Cu₂OSeO₃ is a semiconductor whose band gap is 2.5 eV. E_g(K₂HgSnSe₄) = 2.01 eV. K0.8Fe1.6Se2 is a semiconductor whose band gap is about 0.5 eV. Nd₄Se₃O₄'s band gap is 1.87 eV.